The forbidden gap of Cs2SnCl5.11Br0.89 is 4.42 eV.

The conduction band of Cs2Cd3Te4 lies approximately 2.45 eV above its valence band.

Take the forbidden gap of Cs5Cu3Cl6I2 to be around 3.74 eV.

It takes approximately 3.06 eV to lift an electron across the forbidden gap of CsCdAuS2.